CrCl3 (P3212, film): Work function of a 76.5 nm CrCl3 flake minus that of a 5.3 nm flake (5.46 against 5.40 eV), both air-exposed and not clean; the thicker is higher, which the authors attribute to oxygen taken up at Cl vacancies | measured | value 0.06 V
Pd (Fm-3m, surface, (100) face, fcc): work function change (increase) on CO adsorption at coverage 1/2, relative to clean surface | measured | value 0.75 V
C (P63/mmc): Approximate sample bias of the shallower of two resonant levels at an isolated pair of substitutional O atoms (on sixth-nearest-neighbour sites, assigned by comparison with simulated STM images) in the surface layer of graphite. Negative means an occupied state below the Fermi level; undoped graphite shows no such peak | measured | value -0.15 V